Forbidden gap
- chromium triiodide: 1.2 eV
- cobaltous iodate: 3.7 eV
- silver tetraiodobismuthate (AgBiI₄): 1.72 eV
- Bi₄Cl₃IO₄: 2.24 eV
- AgBr0.75I0.25: 2.45 eV
- Cu₂I₂Se₆: 1.95 eV